For Na2MgPb, the bandgap is zero.

MgZn3Te4's bandgap is about 2.4 eV.

The conduction band of Mg2SnS4 lies approximately 2.05 eV above its valence band.

InMg3 is metallic, so its bandgap is 0 eV.

The accepted value for the bandgap of Mg2Ge0.2Si0.8 is approximately 0.79 eV.

Magnesium dititanate has a wider bandgap (3.6 eV) than Cs2MgSn3Se8 (1.92 eV).

MgZn2 is metallic, so its bandgap is 0 eV.

For Cd0.45Mg0.55Se, the bandgap is 2.82 eV.

For Mg2Ge0.8Si0.2, Eg = 0.71 eV.